AlH3
Band gap: 3.72 eV

VH0.5
Band gap: 0 eV

H2
Band gap: 15.0 eV

C20H6F12N2S2
Band gap: 2.91 eV